The bandgap of gadolinium gallium garnet (Gd₃Ga₅O₁₂) is 5.7 eV.

Ba₂GdInSe₅ is a semiconductor whose bandgap is about 2.24 eV.

Gd₂TiZnO₆ is characterized by a bandgap of approximately 3.8 eV.

For gadolinium orthosilicate (Gd₂SiO₅), the bandgap is 5.95 eV.

How wide is the bandgap in Ca₂GdSbO₆? It's around 4.7 eV.

The bandgap in GdBrH₂ amounts to 2.66 eV.